| Material | Energy gap (eV) |
|---|---|
| CoHf2 | 0 |
| HfZr2 | 0 |
| HfS1.81Te0.19 | 0.88 |
| Cs2HgSe2(H2O)2 | 2.4 |
| HgIn2Te4 | 0.86 |
| Cs2HgSe2 | 2.9 |
| HgIn2Se4 | 1.45 |
| Tl2Hg3S4 | 2.05 |
| HgIBr | 2.7 |
| Hg | 0 |